manganese silicide (MnSi)
Band gap: 0 eV

MnC2(SN)2
Band gap: 4.2 eV